What is the band gap of CaMnO3? It is 1.55 eV.

For Ca3PbN, the band gap is zero.

The band gap in CaI2 amounts to around 6.0 eV.

The band gap in Ca3SiO amounts to about 0.87 eV.

For CaLa4Ti4O15, Eg = 3.79 eV.

Take the band gap of CaCuO2 to be approximately 1.5 eV.